Reported measurements

BaMg(CO3)2 (R-3c, 295 K): Hydrostatic pressure at which the R-3c phase changes to the monoclinic C2/c phase at room temperature (weakly first-order transition); uncertainty 0.04 GPa by measurement -> value 2.32 GPa
Fe (Im-3m, polycrystal): Pressure at which bcc iron begins to transform to hcp on compression at room temperature; the transformation is complete at 16.2 GPa (absolute pressure uncertain by about 1 GPa) by measurement -> value 13.8 GPa
MnSi (P213, B20 cubic): critical pressure for the loss of spiral magnetic order (first-order transition) by measurement -> value 1.58 GPa
PbSe (Fm-3m, 298 K): Pressure at which rock-salt PbSe undergoes its first structural phase transition on compression at 298 K, seen as a sharp drop in infrared absorbance by measurement -> value 5.1 GPa
CdF2 (Fm-3m, 295 K): Pressure above which cubic fluorite-type CdF2 (Fm-3m) is observed to transform to the orthorhombic cotunnite-type phase (Pnma) on compression at room temperature by measurement -> value 7 GPa
Nb3Cl8 (P-3m1, trigonal P-3m1 to monoclinic C2/m): P-3m1 to C2/m, approximate by measurement -> value 8 GPa
Ti (P63/mmc, 300 K): Elastic constant C11 of Ti after the change from hcp to the omega phase (P6/mmm), near 300 K; the omega phase's own value, not a difference (hcp Ti: 162.4 GPa) by measurement -> value 178.9 GPa
LuVO4 (I41/amd, zircon): zircon to scheelite by measurement -> value 8 GPa
P (R-3m, A7 rhombohedral, 300 K): A7 to pseudo simple-cubic, on compression by measurement -> value 10.5 GPa
TeO3 (R-3c, powder): Pressure up to which the ambient VF3-type (R-3c) structure is seen to persist on room-temperature compression; this is the highest pressure reached, so a lower bound on any transition (no pressure medium) by measurement -> value 110 GPa
YS (Fm-3m, powder): Resistance of the cell volume to hydrostatic pressure, -V dP/dV at zero pressure (positive: the volume shrinks), from a Birch-Murnaghan fit with B0' fixed at 4.0 to X-ray volumes measured from 0 to 23 GPa; uncertainty 5 GPa by measurement -> value 93 GPa
BN (P-6m2): Longitudinal-wave elastic modulus C_L (isotropic polycrystal, B + 4G/3) of wurtzite BN made from hexagonal BN, at room temperature; the wurtzite phase's own value, not a difference by measurement -> value 930 GPa
Fe3Sn2 (R-3m, 300 K): Approximate pressure at which the local Fe moment of Fe3Sn2 drops (high-spin to low-spin) on compression at 300 K, together with a structural transition; below it the Fe K-beta emission spectra overlap by measurement -> value 20 GPa
PbSe (Fm-3m, powder, 150 K): Pressure at which rock-salt PbSe begins to transform to the orthorhombic high-pressure phase PbSe-II on compression at 150 K (first appearance of its Bragg peaks) by measurement -> value 4.18 GPa
Y (P63/mmc): Pressure at which hcp Y starts its sluggish transformation to the Sm-type (hR9) structure on compression, which is complete at 16 GPa (no pressure medium reported) by measurement -> value 13 GPa
Lu (P63/mmc, 295 K): Pressure (±5 GPa) at which compressed lutetium, hcp at ambient pressure, transforms from its high-pressure Sm-type structure to the double-hcp structure, at room temperature on increasing pressure by measurement -> value 45 GPa
SbO2 (C2/c, powder, 296 K): Bulk modulus of monoclinic beta-Sb2O4, -V dP/dV at zero pressure, from the volume's fall under quasi-hydrostatic (not uniaxial) pressure at room temperature; Birch-Murnaghan fit with K' fixed at 4 by measurement -> value 105 GPa
LiNbO3 (R3c, powder): Pressure at which R3c LiNbO3 transforms to a high-pressure phase on compression at room temperature (±3 GPa, non-hydrostatic above 13 GPa), turning from transparent to opaque; the new phase's space group was not determined, its pattern being only tentatively indexed as cubic by measurement -> value 30 GPa
Si (Fd-3m, diamond cubic, 300 K): third-order combination E1 = C111+2C112, earlier experiment (ref. 31) by measurement -> value -1854 GPa
TiC (Fm-3m, powder, 300 K): Resistance of the cubic TiC cell volume to quasi-hydrostatic pressure, K0 = -V dP/dV at zero pressure and 300 K (positive: the cell shrinks), from an equation-of-state fit for the cubic phase with K0' = 6.5; uncertainty 2 GPa by measurement -> value 235 GPa
CdIn2S4 (Fd-3m, cubic spinel, 300 K): onset of spinel to double-NaCl (LiTiO2-type) transition, from gap collapse on compression by measurement -> value 10 GPa
BaF2 (Fm-3m, powder): Pressure above which BaF2, compressed from the fluorite phase, turns into the hexagonal P63/mmc (Ni2In-type) phase; it forms from the intermediate cotunnite (Pnma) phase, which replaces fluorite at about 3 GPa by measurement -> value 12 GPa
CdGeAs2 (I-42d, polycrystal, 295 K): Approximate hydrostatic pressure above which undoped CdGeAs2 undergoes a semiconductor-to-metal transition on compression at room temperature (conductivity rises by almost 3 orders of magnitude; the authors attribute it to a probable structural change, not checked by diffraction) by measurement -> value 5 GPa
Te (P3121, trigonal Te-I to Te-II): first appearance of Te-II in diffraction by measurement -> value 3.8 GPa